Ir6In32S21 (E_g = 1.48 eV) is a semiconductor. The band gap of IrAsSb (0.4 eV) is narrower than that of IrI3 (1.49 eV). IrSn2 has no band gap: it is a metal.